Experimental results

Mn2.76Fe0.21Pt1.03 (Pm-3m, 295 K) by measurement -> unit cell a = 3.829 Å
In1.012Pd2.42Cu0.568 (I4/mmm) by measurement -> unit cell a = 4.123 Å, c = 7.236 Å